Na₃PS₄ (E_g = 4.05 eV) is a wide-gap material.

With a bandgap of about 2.71 eV, Ag₅P(S₂Cl)₂ is a semiconductor.

The conduction band of Zn₃P₂ lies 1.5 eV above its valence band.

The bandgap in CrAg(PS₃)₂ amounts to around 1.32 eV.

With a bandgap of approximately 1.3 eV, FePSe₃ is a semiconductor.

The bandgap of EuNi₂P₂ is 0 eV, as it is metallic.

Consider MgTi₂(PO₅)₂, which has a bandgap of 3.37 eV.

YbNi₄P₂ is a metallic conductor, and has no bandgap.

Consider Rb₂CdP₂Se₆, which has a bandgap of around 2.58 eV.

Li₆PS₅Cl exhibits a bandgap of 3.88 eV.